| Material | E_g (eV) |
|---|---|
| Cu0.665Ga0.635Ge0.36S2 | 2.28 |
| Ga0.832In0.168As0.134Sb0.866 | 0.56 |
| AgGaGe₂Se₆ | 2.15 |
| ZnGa₂Te₄ | 1.35 |
| CuGa0.3Al0.7O2 | 2.1 |
| MnGa₄ | 0 |